Lanthanum dicarbide (LaC2) has no band gap: it is a metal. The band gap of Y2FeC4 is 0 eV, as it is metallic. Molybdenum monocarbide is a metal, with no band gap. The band gap of B4.3C is 2.09 eV. MoC0.5B0.5 is a metallic conductor, and has no band gap. KC6 has no band gap: it is a metal. Take the band gap of MnC2(SN)2 to be 4.2 eV. CoC2(SN)2 has a band gap of 3.2 eV. KSrCO3F has a 6.36 eV band gap. The conduction band of C8H6Cl2N2 lies about 3.8 eV above its valence band.